The band gap of CsBa2SnS4Cl is 2.6 eV. With a band gap of approximately 4.1 eV, BaSiN2 is a wide-gap material. What is the band gap of Ag2BaSiS4? It is 2.2 eV. Ag2BaSiSe4 is characterized by a band gap of 1.83 eV.